composition	hole mobility (experimental) [cm²/(V s)]
CuSbS2 (Pnma, 8.9e+17 carriers per cm³, Hall, 295 K)	53.7
GaP (F-43m, 300 K)	150
ZnSb0.994Ge0.006 (Pbca, 1.6e+19 carriers per cm³, Hall, 295 K)	213
CoP3 (Im-3, polycrystal, 97.5% dense, 2.7e+19 carriers per cm³, Hall, 295 K)	493